The conduction band of In3As2P lies 0.7 eV above its valence band. The accepted value for the energy gap of NaGe3P3 is 2.06 eV. EuNi2P2 is a metallic conductor, and has no energy gap. EuFe2P2 is a metallic conductor, and has no energy gap.